For NaSc(SeO3)2, the band gap is 5.5 eV. For Ba2ScSbO6, the band gap is 4.2 eV. Scandium is a metal (E_g = 0 eV). For scandium sesquioxide, the band gap is 6.0 eV. The band gap of ScPt2 is 0 eV, as it is metallic. ErNi0.96Sb has a band gap of around 0.1 eV.